Sr3Fe2Cl2O5
Band gap: 2.2 eV

CoTa2O6
Band gap: 3.22 eV

Ce2TeO2
Band gap: 2.1 eV

OV3Zr3
Band gap: 0 eV

CaBi2Nb2O9
Band gap: 3.46 eV

Ca2MgSi2O7
Band gap: 7.0 eV